Ca5In2Sb6
Band gap: 0.64 eV

CaAs3
Band gap: 0.17 eV

CaGa2S4
Band gap: 4.2 eV

Ca2InN
Band gap: 0 eV